Experimental results

## InSb (F-43m): Ionisation energy of the shallow Ge acceptor in InSb (acceptor level above the valence-band top)
Experimental results
value: 9 meV

## BiI (C2/m, 80 K): Bulk band gap of low-temperature alpha-Bi4I4 (C2/m, double-layer stacking) at the M-bar point of (001) at 80 K, about 170 meV; beta-Bi4I4 (C2/m, single-layer stacking) has 125 meV at 316 K in the same study, so the gap is about 45 meV narrower in beta (the temperature difference included)
Experimental results
value: 170 meV

## CdTe (F-43m, film, 295 K): Decrease of the room-temperature band gap of CdTe (from 1.51 to 1.37 eV; positive means a narrower gap) on implanting 2 mol% O and pulsed-laser melting at 40 mJ/cm2. The fraction of Te sites taken by O was not measured; a band-anticrossing estimate puts it at no more than about 0.015
Experimental results
value: 140 meV

## C (Fd-3m, film): Energy of the electronic transition from the ground level of the neutral phosphorus donor in diamond up to its first bound excited state
Experimental results
value: 523 meV